## Hf5Ge3 (P63/mcm, polycrystal): Solubility limit of Al substituting for Ge in Mn5Si3-type Hf5Ge3 at 600 C, as a percentage of all atoms (about Hf5Ge2.6Al0.4)
Measured results
value: 5 at.% Al